Some typical values of the band gap are 2.86 eV for Bi12SnO20, 2.31 eV for LaCuOTe, 3.5 eV for CsAl0.33W1.67O6 and 4.43 eV for BaMoO4.